The conduction band of C8H22N2OBi2I8 lies 1.91 eV above its valence band. Take the band gap of In(OH)3 to be about 5.15 eV.